composition & method & bulk modulus [GPa] \\
\hline
Nb0.47Mo0.53 (Im-3m, 298 K) & experiment & 217 \\